Reported measurements

formula & method & Sommerfeld coefficient [mJ/(mol K²)] \\
\hline
LaAl2Ge2 (P-3m1, below about 8 K, from the heat capacity) & experiment & 5 \\
LuB2Ru (Pnma, at a low temperature, from the heat capacity) & experiment & 7.05 \\
Sn4Ir (I41/acd, below 2.5 K, by specific heat, on a single crystal) & experiment & 5.48 \\
LuGeAu (P63mc, from the low-temperature heat capacity, on a single crystal) & experiment & 0.741 \\